Laboratory data

compound	value (experimental) [kHz]
NaF (Fm-3m): Magnitude of the 23Na quadrupole coupling e2qQ/h (sign undetermined, ±10 kHz, asymmetry parameter 0.65) at the nearest Na sites, type (1,0,1), around a substitutional Li+ ion in NaF. It reflects the local lattice distortion and is zero in the perfect crystal	544